Take the gap of CuInTe2 to be 0.95 eV. Ge2Sb2Te5 is known to have a gap of 0.5 eV. It takes approximately 0.26 eV to lift an electron across the gap of BaBiTe3. The gap of Ba3GeTeS4 is 2.5 eV.